Another example is GeS, with a band gap of about 1.65 eV.

The band gap of LaMg₆Ga₆S₁₆ is 3.0 eV.

Take the band gap of RbCu₂VS₄ to be about 1.45 eV.

Take the band gap of LaFS0.81Se0.19 to be 2.53 eV.